BaRh2 is a metallic conductor, and has no bandgap. BaZr0.8Sn0.2O3 has a bandgap of 4.5 eV.